Li₂CoSn₃S₈ is a semiconductor with an energy gap of 1.36 eV.

$E_g$(cobaltic oxide (Co₂O₃)) = 1.8 eV.

CoHf₂ is a metal ($E_g$ = 0 eV).

The energy gap of Co₄La₃Sn₁₃ is 0 eV, as it is metallic.

Ba₂CoO₂Ag₂Se₂ exhibits an energy gap of 1.49 eV.

Tricobalt boride is metallic, so its energy gap is 0 eV.

The energy gap of Ce₂CoIn₈ is 0 eV, as it is metallic.

The energy gap of cesium chloride is 8.3 eV.

Take the energy gap of Hg₂Cl₂ to be 3.5 eV.

Cesium hafnium chloride possesses an energy gap of 5.6 eV.